## BaH2 (Pnma)
Experimental results
unit cell: a = 6.792 Å, b = 4.168 Å, c = 7.858 Å, 18.54 Å³ per atom

## CoP2 (P21/c, powder)
Experimental results
unit cell: a = 5.55 Å, b = 5.54 Å, c = 5.61 Å

## H9C5Br3O2 (P21/m, 160 K)
Experimental results
unit cell: 12.21 Å³ per atom

## Mg2V2O7 (P-1, powder, triclinic)
Experimental results
unit cell: a = 4.93 Å, b = 5.42 Å, c = 10.679 Å

## C3H7O2N (P212121, 296 K)
Experimental results
unit cell: a = 5.779 Å, b = 6.031 Å, c = 12.318 Å, 8.26 Å³ per atom

## Ti0.9824La0.0176O2 (I41/amd, nanostructure)
Experimental results
unit cell: a = 3.788 Å, c = 9.482 Å

## Gd2CBr (P63/mmc, powder)
Experimental results
unit cell: c = 14.209 Å

## RuI3 (P63/mcm, powder)
Experimental results
unit cell: a = 6.982 Å, c = 6.231 Å